When SnS1.88Se0.12 (P-3m1, optical absorption, 300 K) is measured, the band gap is 2.01 eV. Researchers measured CdTe (F-43m, at 4.5 K, by photoluminescence, on a film) and found that its band gap is 1.61 eV. Researchers measured Bi(BO2)3 (C2) and found that its band gap is 4.55 eV. Researchers measured Cd0.2995Hg0.7005Te (F-43m, two-photon magnetoabsorption, 7 K) and found that its band gap is 0.23 eV. Researchers measured Ce3Bi4Pt3 (I-43d, roughly, a Kondo gap, at an unstated temperature) and found that its band gap is 0.01 eV. Researchers measured Bi(SbTe2)3 (R-3m, FTIR absorption edge) and found that its band gap is 0.17 eV. When GaTe (C2/m, monoclinic layered, photoluminescence) is measured, the band gap is 1.66 eV. When ZnSe (P63mc, nanostructure, photoluminescence) is measured, the band gap is 2.66 eV.